Take the bandgap of EuIr4In2Ge4 to be about 0.26 eV.

The conduction band of europium monosulfide lies approximately 1.65 eV above its valence band.

Take the bandgap of EuErCuS3 to be 1.93 eV.

For europium dihydride, Eg = 1.85 eV.

Lu2EuSe4 is a semiconductor. Its bandgap is approximately 1.7 eV.

How wide is the bandgap in Eu3Ag2Ge2Se8? It's 2.0 eV.

Trieuropium tetrasulfide is a semiconductor with a bandgap of approximately 1.7 eV.

The bandgap of ZnEuGeS4 is 2.26 eV.

Cesium europium tribromide is characterized by a bandgap of 2.9 eV.

The accepted value for the bandgap of europous oxide (EuO) is 1.12 eV.